K0.3MoO3 is a narrow-gap material with a band gap of around 0.15 eV.

The band gap of MoRe is 0 eV, as it is metallic.

Barium molybdate (BaMoO4) has a band gap of 4.43 eV.

Mo4P3 has a band gap of 0 eV. It is a metal.

Molybdenum borosilicide (Mo5SiB2) is a metal, with no band gap.

Lead oxymolybdate (Pb2MoO5) exhibits a band gap of 4.25 eV.